Experimental results

By experiment, one obtains for Fe3Te2C9O9 (P-1) a unit cell of 17.23 Å³ per atom.
By experiment, one obtains for Gd2SeO2 (P-3m1) a unit cell of a = 3.891 Å, c = 6.883 Å.
By experiment, one obtains for TaFeGe (Pnma, powder) a unit cell of b = 3.785 Å.
Measurements on Na3CuP2H6NO13 (P21/m, 150 K) yield a unit cell of 10.88 Å³ per atom.
Measurements on CeCuTeO (P4/nmm, 153 K) yield a unit cell of c = 9.309 Å.
Measurements on Ba2SiSe4 (P21/m) yield a unit cell of a = 9.18 Å, b = 7.03 Å, c = 6.87 Å.
Measurements on Sc3CoC4 (Immm, 293 K) yield a unit cell of a = 3.393 Å, b = 4.369 Å, c = 11.985 Å, 11.11 Å³ per atom.
By experiment, one obtains for Co2GeO4 (I41/amd, powder, 6.6 K) a unit cell of a = 5.873 Å, c = 8.32 Å.
By experiment, one obtains for KCdCO3F (P-6m2, powder, hexagonal KCaCO3F-type, 300 K) a unit cell of a = 5.129 Å, c = 4.428 Å.
Measurements on C5H8O2S (P-1, 193 K) yield a unit cell of 9.46 Å³ per atom.
By experiment, one obtains for PrCoC2 (Cc) a unit cell of a = 5.357 Å.
Measurements on Ag2PdS (Cmcm, powder) yield a unit cell of a = 7.984 Å, b = 5.926 Å, c = 5.745 Å.
Measurements on CrTe2 (P-3m1, film, 1 layer) yield a unit cell of a = 3.66 Å.
Measurements on La4Au2O9 (Pbcn) yield a unit cell of a = 12.122 Å, b = 6.32 Å, c = 12.107 Å, 15.46 Å³ per atom.
By experiment, one obtains for ZnFe4CuO8 (Fd-3m) a unit cell of a = 8.4 Å.
Measurements on CsO2 (I4/mmm, 293 K) yield a unit cell of a = 4.477 Å, c = 7.35 Å.
Measurements on NaC2O2N2H4I (P21/c) yield a unit cell of 15.17 Å³ per atom.
By experiment, one obtains for K3FeSe3 (P21/c) a unit cell of 30.46 Å³ per atom.
By experiment, one obtains for Ti0.7Cr0.3B2 (P6/mmm) a unit cell of a = 3.01 Å, c = 3.177 Å.
By experiment, one obtains for Dy5Pd2In4 (Pbam, powder, 295 K) a unit cell of a = 18.096 Å, b = 7.984 Å, c = 3.627 Å.
By experiment, one obtains for EuAl2.994Cr0.006B4O12 (R32, 300 K) a unit cell of a = 9.312 Å.
By experiment, one obtains for ZrInNi2 (Fm-3m) a unit cell of a = 6.288 Å.
Measurements on UGa3 (Pm-3m) yield a unit cell of a = 4.247 Å, 19.16 Å³ per atom.
Measurements on BaMgSi (P4/nmm) yield a unit cell of a = 4.61 Å, c = 7.87 Å, 27.88 Å³ per atom.